Measured properties

| compound | bulk modulus [GPa], measured |
|---|---|
| Ca2MgSi2O7 (P-421m, powder) | 99 |
| Au0.15Pd0.85Te2 (P-3m1) | 61 |
| V2PbO6 (Pnma, powder) | 86.1 |
| Mg(OH)2 (P-3m1, brucite (CdI2-type, trigonal), 300 K) | 36.7 |
| MgO (Fm-3m, B1 halite (rocksalt)) | 159.6 |
| Mg0.92Fe0.08O (Fm-3m, rock salt, high-spin, 300 K) | 152.5 |
| SrSO4 (Pnma, 100 K) | 63 |
| Y2O3 (Ia-3, polycrystal, 99.7% dense) | 148.9 |